Experiments find that C9H5ClNO2 (P21, 160 K) has a unit cell of 10.52 Å³ per atom.
Experiment gives Pb0.987Cd0.013Te (Fm-3m, rock salt solid solution, 300 K) a unit cell of a = 6.457 Å.
Experiment gives NiWO4 (P2/c, powder) a unit cell of a = 4.6 Å, b = 5.666 Å, c = 4.912 Å.
Experiments find that Fe0.6Co0.4B (Pnma) has a unit cell of a = 5.424 Å, b = 2.973 Å, c = 4.028 Å.